Values from experiment

formula	unit cell (experimental)
Ag0.679Pd0.321 (Fm-3m)	a = 4.029 Å
TbCoC2 (Amm2)	a = 3.573 Å, b = 4.518 Å, c = 6.048 Å
Cs0.74Rb0.26GaS2 (C2/c, 293 K)	a = 7.427 Å, b = 12.041 Å, c = 5.908 Å
C5H7O6N11 (P-1, 150 K)	9.97 Å³ per atom
SrTi0.9998Nb0.0002O3 (Pm-3m, 297 K)	a = 3.905 Å
Re7Hf3 (P63/mmc, hexagonal C14 Laves phase, 300 K)	a = 5.245 Å, c = 8.585 Å
H8C5N3Cl (C2/m, 100 K)	9.72 Å³ per atom
Sr2Ta2O7 (Cmc21)	a = 3.94 Å, b = 27.15 Å, c = 5.692 Å, 13.84 Å³ per atom
Cs3HSe2O8 (P21/m)	18.88 Å³ per atom
C7H4I (C2/c, 223 K)	12.26 Å³ per atom
H6C3NO2 (P-1, 120 K)	8.17 Å³ per atom
Na2BeB2O5 (C2/c, 293 K)	10.51 Å³ per atom
CrMnGaC (P63/mmc, film, 570 nm)	c = 12.584 Å
Na4Br2O (I4/mmm)	a = 4.521 Å, c = 14.908 Å, 21.77 Å³ per atom
PbBi2Te4 (R-3m, powder)	a = 4.44 Å
ErB2Ir3 (C2/m)	13.11 Å³ per atom
NiH14C4Br2N2O4 (P21/c, 153 K)	11.73 Å³ per atom
SrCrF4 (I4/mcm)	a = 5.673 Å, c = 10.92 Å
NaCuPO4 (P21/c, 297 K)	10.92 Å³ per atom
Ru (P63/mmc, powder)	a = 2.704 Å, c = 4.278 Å
SmAgGa3 (I4/mmm)	a = 4.226 Å, c = 10.859 Å
Ti0.465Fe0.48V0.055 (Pm-3m, B2 (CsCl type))	a = 2.98 Å
PrAgZnP2 (P-3m1)	a = 4.167 Å, c = 6.758 Å
Mg2SiO4 (Pnma, 295 K)	a = 10.203 Å, b = 5.982 Å, c = 4.752 Å, 10.36 Å³ per atom
PuPt2In7 (I4/mmm, body-centred tetragonal, CePt2In7 type, 300 K)	a = 4.558 Å, c = 21.362 Å
PbS (Fm-3m, film)	a = 5.961 Å
Nb2N0.86O0.14 (P-31m)	a = 5.292 Å, c = 4.999 Å
PbMoO4 (I41/a, scheelite-type tetragonal, 293 K)	a = 5.435 Å, c = 12.108 Å
PH12C3NO4 (P21/c, 295 K)	8.48 Å³ per atom
Sn3Se5S (P-3m1)	c = 6.08 Å
Ba2Pd(OF)2 (I4/mmm, powder)	a = 4.14 Å, c = 14.046 Å
ErS (Fm-3m)	a = 5.442 Å, 20.15 Å³ per atom